Gap
- SiSe₂: 2.4 eV
- KH₃(SeO₃)₂: 4.88 eV
- MnCu₂GeSe₄: 1.48 eV
- AgBiSe₂: 0.6 eV